Band gap
- CsDyZnS3: 3.84 eV
- Zn0.9Ga0.1N0.1O0.9: 2.82 eV